The band gap is 1.35 eV for HfS0.51Se1.49, 1.65 eV for CuBiS2, 3.91 eV for Li6PS5I and 2.06 eV for BaScCuS3.